| Compound | Energy gap (eV) |
|---|---|
| Li2ZnSiS4 | 3.9 |
| silicon monoarsenide (SiAs) | 1.45 |
| SiBiTe3 | 0.25 |
| CeCoSi3 | 0 |